What is the band gap of Mo0.5Tc0.5? It has none, as it is a metal. ScTc2 is a metal (Eg = 0 eV). What is the band gap of Tc? It has none, as it is a metal. Tc3W2 is a metal, with no band gap. Be22Tc is a metallic conductor, and has no band gap. PbTb2Te4 is a narrow-gap material with a band gap of 0.49 eV. TbMn2O5 is a semiconductor with a band gap of 1.4 eV. The conduction band of SrTb2S4 lies around 2.88 eV above its valence band. The conduction band of TbCrO3 lies 3.27 eV above its valence band. TbTaO4 is a wide-gap material whose band gap is 4.0 eV.